Some typical values of the gap are 2.77 eV for Cs2BiAgCl6, 0.2 eV for Bi2Te1.5S1.5, 0.22 eV for bismuth monobromide (BiBr) and 0 eV for BiNi.